| Compound | Eg (eV) |
|---|---|
| Cs3Bi2Cl9 | 3.28 |
| CsBi4Te6 | 0.1 |
| Cu2WS4 | 2.1 |
| ScCuCa0.03O2 | 3.9 |
| LiIn2CuSe4 | 1.5 |
| CuAl0.75Ga0.25O2 | 3.17 |
| Cu0.735Ga0.71Ge0.285S2 | 2.11 |
| K2Cu2GeS4 | 2.3 |
| Cu5Zn8 | 0 |
| Cu3SbSe4 | 0.31 |